Table 4. Band gap of some solids
Material	Eg (eV)
Zr₂Fe	0
Fe₂Ge₂Yb	0
GaFeO₃	2.7
FeSn	0